InTlSnS4
Band gap: 1.8 eV

Tl4GeS4
Band gap: 2.1 eV

neodymium sesquisulfide
Band gap: 2.65 eV

EuZrS3
Band gap: 1.09 eV